For YbFeO3, the energy gap is approximately 2.1 eV. Consider In2FeS4, which has an energy gap of 1.38 eV. SmFeO3 has an energy gap of 2.06 eV. E_g(GeFe2O4) = 2.3 eV.